Values from experiment

compound	value (experimental) [1e-5 1/K]
In (I4/mmm, powder): Volume thermal expansion coefficient of solid indium compressed to between about 5.0 and 11.4 GPa, from about 300 to 500 K: the highest value found over that pressure range (±0.6), below the 9.63e-5 1/K quoted for ambient pressure and changing little within the range. The paper omits the factor 1e-5, which is inferred from its ambient value and tabulated densities	6.9